For Tl₄PbI₆, the band gap is 2.35 eV. Going from Tl₄GeSe₄ to Tl₂CdGeSe₄, the band gap rises from 1.6 eV to 1.71 eV. Cs₂AgTlCl₆'s band gap is 1.96 eV. TlSbS₂ (E_g = 1.56 eV) is a semiconductor. The conduction band of TlHgCl₃ lies about 2.74 eV above its valence band. Tl₃Y has a band gap of 0 eV. It is a metal. Going from Tl0.9In0.9Sn0.1Se2 to Cs₂Tl₂Cl₆, the band gap rises from 1.66 eV to 2.5 eV. AuTl₂ has no band gap: it is a metal.